| Material | Eg (eV) |
|---|---|
| In | 0 |
| LaIn4Au2 | 0 |
| InGaZnO4 | 3.5 |
| ZnIn2S4 (hexagonal) | 2.29 |